VRu
Band-gap energy: 0 eV

CeRu4As12
Band-gap energy: 0.1 eV

Ru2Sc
Band-gap energy: 0 eV

Li2RuO3
Band-gap energy: 0.11 eV

RuPAs
Band-gap energy: 0.8 eV

RuAsS
Band-gap energy: 1.2 eV